The energy gap is 4.02 eV for KIO3, 3.5 eV for KCa2Nb3O10, 4.05 eV for Sr2Ni0.2Zn0.8TeO6 and 6.56 eV for Ba2B5O9Cl.